What is the band gap of CsSc(SeO3)2? It is 5.2 eV. How wide is the band gap in CsLa2Ti2NbO10? It's 3.85 eV. What is the band gap of Cs3Sb0.96Bi1.04Cl9? It is around 2.83 eV. CsPbBr0.6Cl2.4 has a 2.79 eV band gap.